| Crystal | Eg (eV) |
|---|---|
| silver gallium telluride (AgGaTe2) | 1.32 |
| In3GaAs4 | 0.57 |
| LaMg6Ga6S16 | 3.0 |
| Zn0.12Mn0.88Ga2Se4 | 2.65 |